compound	value (measured) [A]
Co (Fm-3m): Cubic lattice constant of fcc cobalt in its ferromagnetic (parallel-spin) state; the value itself, not a change, with no measured non-magnetic counterpart	3.54